| Material | Band gap (eV) |
|---|---|
| MgZn₅ | 0 |
| Zn0.95Mg0.05O | 3.26 |
| Mg | 0 |
| MgGeO₃ | 5.68 |